Dimagnesium cobalt pentahydride (Mg2CoH5)'s band gap is approximately 2.0 eV.

Another example is InOOH, with a band gap of about 3.7 eV.

C4H10N2O4 exhibits a band gap of around 5.1 eV.

Europium(II) hydride (EuH2) is known to have a band gap of 1.85 eV.

C16H22Cl6F2N2Sn possesses a band gap of approximately 4.24 eV.

$E_g$(PbGeS3) = 2.57 eV.

Take the band gap of K4GeSe4 to be approximately 2.46 eV.

Another example is SrCdGeS4, with a band gap of 2.6 eV.

Tl4GeS4 ($E_g$ = 2.1 eV) is a semiconductor.

With a band gap of about 2.15 eV, AgGaGe2Se6 is a semiconductor.